| Material | E_g (eV) |
|---|---|
| Sr2Ti0.6Mn0.4O4 | 1.8 |
| Ti0.9375V0.0625O2 | 2.91 |
| CaNbO2N | 2.0 |
| LaZrO2N | 2.8 |